{"formula": "UAl3Pd2 (P6/mmm)", "source": "lab-measured", "plasma energy [eV]": 5.46}
{"formula": "Nb3Ge (Pm-3n, film)", "source": "lab-measured", "plasma energy [eV]": 4}
{"formula": "TaSi2 (P6222)", "source": "lab-measured", "plasma energy [eV]": 2.6}
{"formula": "Al (Fm-3m, by fitting optical data)", "source": "lab-measured", "plasma energy [eV]": 12.5}
{"formula": "SrFe2As2 (I4/mmm, in the basal plane, for the total of two Drude terms, at 300 K, by spectroscopic ellipsometry, on a single crystal)", "source": "lab-measured", "plasma energy [eV]": 2.16}
{"formula": "CeIn7Pt2 (I4/mmm, in the basal plane, 300 K)", "source": "lab-measured", "plasma energy [eV]": 4.91}
{"formula": "Fe (Im-3m, by Drude fit to optical constants)", "source": "lab-measured", "plasma energy [eV]": 4.09}
{"formula": "NbN (Fm-3m, film)", "source": "lab-measured", "plasma energy [eV]": 8.89}
{"formula": "TaNiTe5 (Cmcm, along c)", "source": "lab-measured", "plasma energy [eV]": 2.6}
{"formula": "FeSe (P4/nmm, roughly, in the basal plane, from two Drude terms together, at 8 and 300 K, by infrared and optical reflectance, on a film)", "source": "lab-measured", "plasma energy [eV]": 1.36}